The band gap is 0 eV for CaPt3P, 4.6 eV for LiCoPO4, 4.96 eV for Mg3Pb3TeP2O14, 2.45 eV for AlP, 0.75 eV for CeCd3P3 and 0.3 eV for P (black).